| Crystal | $E_g$ (eV) |
|---|---|
| Al0.2Ga1.8O3 | 4.79 |
| Gd4GaSbS9 | 2.41 |
| Ga4Pb4GeS12 | 2.35 |
| YGa2 | 0 |
| Ga2.25As0.75Se2.25 | 1.7 |
| CuGaSnSe4 | 1.42 |